Bandgap
- CeIrIn5: 0 eV
- CaIr2: 0 eV
- CeIrSi3: 0 eV
- IrSi3As3: 1.2 eV